Ba₃Ta₂Se₉
Gap: 1.6 eV

BaMo₆Se₈
Gap: 0 eV

SnSe0.8Te0.2
Gap: 0.6 eV

LiCu₃TiSe₄
Gap: 1.86 eV